[experimental] C (P63/mmc, hexagonal graphite): unit cell = a = 2.463 Å, c = 6.712 Å